Reported measurements

[measured] NaBr (Fm-3m, film): highest zone-centre phonon = 135 cm⁻¹
[measured] Ge (Fd-3m, at room temperature, by Raman spectroscopy, on intrinsic Ge): highest zone-centre phonon = 300 cm⁻¹